Sn2SbS1.5Se0.5I3 is a semiconductor. Its forbidden gap is 1.55 eV.

Silver antimony sulfide (Eg = 1.72 eV) is a semiconductor.